Table 1. Bandgap of some solids
Material	E_g (eV)
Ba3Si6O12N2	5.25
ScCuCa0.01O2	3.91
Ba2TeO	2.93
CsMg0.25W1.75O6	3.5